FeSi (P213, powder, 300 K): Cubic unit-cell volume (4 formula units) at 300 K with 20% of the Fe replaced by Ni; smaller than the 90.2971 Å^3 of undoped FeSi in the same study | measured | value 90.168 Å^3